Laboratory data

formula, source, value [mol% Mg]
"MgTe (P63mc): Composition of the hexagonal-to-cubic phase boundary when Zn replaces Mg in MgTe, given as the Mg share of the cations: Mg(1-x)Zn(x)Te is hexagonal (wurtzite) from 80 down to 53 mol% Mg (Zn fraction x = 0.20 to 0.47) and cubic (zinc blende) with less Mg than this", experimental, 53